| Compound | Forbidden gap (eV) |
|---|---|
| Ti0.25Zr0.75 | 0 |
| Zr0.8Ti0.2S3 | 1.65 |